Some typical values of the band gap are 1.0 eV for Li3Sb (hexagonal), 1.39 eV for Pb10Ag3Sb11S28, 0.6 eV for AgSb0.3Bi2.7S5 and 0.43 eV for Ca5Ga2Sb6.